Researchers measured Y0.92Sc1.10Al5.98 (Pm-3m) and found that its unit cell is a = 4.164 Å. Researchers measured BaTa2Bi2O9 (I4/mmm) and found that its unit cell is a = 3.926 Å, c = 25.587 Å, 14.09 Å³ per atom. When Nd2Mn3Cu9P7 (P-6, 173 K) is measured, the unit cell is a = 9.642 Å, c = 3.84 Å. Researchers measured TmAl2Pd5 (I4/mmm, polycrystal) and found that its unit cell is a = 4.081 Å, c = 14.692 Å. When VAgHgO4 (C2, 293 K) is measured, the unit cell is 14.04 Å³ per atom. Researchers measured Cs2SrV4O12 (P4/mmm) and found that its unit cell is a = 7.918 Å, c = 5.578 Å, 18.41 Å³ per atom. When Ba0.513Eu0.499Ti1.01O2.93 (Pm-3m) is measured, the unit cell is a = 3.95 Å. When SiO2 (P43212, powder, 303 K) is measured, the unit cell is a = 4.969 Å, c = 6.926 Å. Researchers measured Ca2H2S2O9 (C2) and found that its unit cell is 11.73 Å³ per atom. When ZnH3C2SN3O4 (P-1, 291 K) is measured, the unit cell is 10.77 Å³ per atom. When Fe3.231Co0.069Ge (P63/mmc) is measured, the unit cell is a = 5.177 Å, c = 4.222 Å. When Ca3La3B5O15 (P63mc) is measured, the unit cell is a = 10.51 Å, c = 6.419 Å, 11.81 Å³ per atom.